Table 9. Bandgap of some solids
Material	$E_g$ (eV)
Cs2Cd3Te4	2.45
cesium hexachlorohafnate (Cs2HfCl6)	5.6
CsTe2O6	1.36
CsZnLaTe3	2.12
CsTl0.9Cl3	2.5
CsBiC4	0